The valence and conduction bands of Ag2SrGeS4 are separated by approximately 1.73 eV. The conduction band of C14H8S2 lies 3.25 eV above its valence band. CsEuAsS3 is a semiconductor with a band gap of around 2.0 eV. CrSBr is characterized by a band gap of around 1.5 eV. LiLa3GeS7 possesses a band gap of 3.02 eV. The valence and conduction bands of Cu4SnS4 are separated by around 0.92 eV. CsInSn2S6 exhibits a band gap of about 2.47 eV. What is the band gap of K3Ta2S11? It is 2.21 eV. What is the band gap of Bi2Te2S? It is 0.22 eV. CoTa3S6 is metallic, so its band gap is 0 eV.